SmFeO3 exhibits an energy gap of 2.06 eV.

Take the energy gap of PrCrO3 to be around 3.2 eV.

V2O5 has an energy gap of 2.24 eV.

The energy gap of AgMnO2 is approximately 1.43 eV.